NbNi2Al has a gap of 0 eV. It is a metal.

NiMoO4 (C2/m) is a semiconductor. Its gap is 2.2 eV.

The accepted value for the gap of nickel orthophosphate (Ni3(PO4)2) is approximately 4.74 eV.

SrNi2As2 has no gap: it is a metal.